Reported measurements

| compound | value [degree], measured |
|---|---|
| InS (Pnnm, powder, P21/n setting, 295 K): Monoclinic angle beta of the high-pressure P21/c form of InS (space group 14, P21/n setting with b = 10.7668 A as the unique axis), measured at 7.9 GPa and 295 K. The angle is 90 degrees by symmetry in the Pnnm form, so the change of structure opens it by 0.88 degree at this pressure | 90.88 |
| Eu(InAs)2 (P63/mmc, 16 K): Approximate total angle through which the in-plane principal optical axis, which tracks the orientation of the ordered Eu moments, rotates smoothly and reversibly as in-plane uniaxial strain is swept between compression and tension at 16 K (magnitude; the crystal direction of the stress is not stated) | 90 |
| SnTe (Fm-3m, powder): Size of the rhombohedral shear angle (departure of the cell angle from its cubic value) when rocksalt SnTe changes to the low-temperature R3m phase; approximate magnitude | 0.115 |